Table 7. Band gap of some solids
Material	Eg (eV)
P (black)	0.3
Ag6PS5Cl	2.01
cobalt phosphosulphide (CoPS)	0.4
P3Pd7	0
SrPt3P	0
palladium diphosphide (PdP2)	0.65
Eu(CdP)2	1.23
cadmium tin phosphide (CdSnP2)	1.17
LaZn3P3	0.4
Te2P2O9	4.3